Zn3(PS4)2 exhibits a band gap of 3.3 eV. What is the band gap of CuP2? It is 1.55 eV.